The band gap of Bi2CrO6 (2.05 eV) is narrower than that of Ce2O3 (2.4 eV).

Eg(Rh2O3 (I)) = 1.4 eV.

What is the band gap of Ti3GaO? It has none, as it is a metal.